For LaN5Si3, E_g = 4.5 eV. The accepted value for the bandgap of Zn2NBr is 3.28 eV. Sr3.00N0.97O0.050Bi1.060 and Mg2PN3 have bandgaps of 0.89 and 5.0 eV, respectively. AgCNO has a bandgap of 4.0 eV. The bandgap in hafnium nitride chloride (HfNCl) amounts to approximately 3.5 eV.